Experimental results

Tl3AgTe2 (P21/c, give or take 1.2, at 298 K, by electromotive force measurements) by measurement -> standard entropy 340 J/(mol K)
PdO (P42/mmc, 298.15 K) by measurement -> standard entropy 39.58 J/(mol K)